| Compound | Gap (eV) |
|---|---|
| CsPb2Cl5 | 4.27 |
| Cs2PbI2Cl2 | 3.04 |